| Crystal | E_g (eV) |
|---|---|
| Zr3Ir | 0 |
| IrAsSb | 0.4 |
| IrSb2 | 0.98 |
| LaIrSi3 | 0 |
| LiGa2Ir | 0 |
| GeHfIr | 0 |